By experiment, one obtains for Co0.854Pt1.146 (P4/mmm, film) a unit cell of c = 3.76 Å.
Measurements on FeH12C4SN2O4F3 (P-1, 293 K) yield a unit cell of 8.7 Å³ per atom.
Measurements on K2CN2 (C2/m, powder) yield a unit cell of a = 5.79 Å, b = 5.7 Å, c = 5.79 Å.
By experiment, one obtains for CsCr0.94Fe0.06F4 (P-62m, doped, hexagonal triangular spin tube, 10 K) a unit cell of a = 9.56 Å, c = 3.86 Å.
By experiment, one obtains for CaMnO3 (Pnma, powder, orthorhombic perovskite, Pnma setting) a unit cell of a = 5.28 Å, b = 7.46 Å, c = 5.27 Å.
By experiment, one obtains for KAsO2 (Pbcm) a unit cell of a = 7.15 Å, b = 7.48 Å, c = 5.39 Å.
By experiment, one obtains for Cu2H9C6I2N2 (P-1, 200 K) a unit cell of 12.2 Å³ per atom.
Measurements on Li3NdBi2 (P-3m1, 200 K) yield a unit cell of a = 4.66 Å, c = 7.42 Å.
By experiment, one obtains for YTiO3 (Pnma, 293 K) a unit cell of a = 5.68 Å.
By experiment, one obtains for UO2F2 (R-3m) a unit cell of a = 4.21 Å, c = 15.69 Å, 16.0 Å³ per atom.
By experiment, one obtains for Ce2B2Ir5 (R-3m) a unit cell of a = 5.48 Å, c = 31.52 Å, 15.2 Å³ per atom.
Measurements on AgH4C2S2N3 (P21/c) yield a unit cell of a = 4.02 Å.